Table 3. Band-gap energy of some solids
Material	$E_g$ (eV)
PbGeS3	2.57
PbTl2	0
Tl4PbTe3	0.19
CsPbBr2.7Cl0.3	2.36
Pb2P2Se6	1.88
Pb2P2S6	2.57